Another example is LaS₃Y, with a band gap of about 2.0 eV.

KAg₂PS₄ is known to have a band gap of 2.92 eV.

The band gap of Na₂SrSiS₄ is about 3.87 eV.

For TaPbS₂, the band gap is zero.

S is known to have a band gap of 2.6 eV.

The band gap of Ni₃Bi₂S₂ is 0 eV, as it is metallic.